Values from experiment

According to lab measurements, LaAu0.913Sb2 (P4/nmm) has a unit cell of a = 4.447 Å, c = 10.348 Å.
According to lab measurements, LiNbIn0.01O3 (R3c) has a unit cell of a = 5.153 Å, c = 13.868 Å.